The band gap is 2.56 eV for Rb2Sn4S9 and 0 eV for FeSn.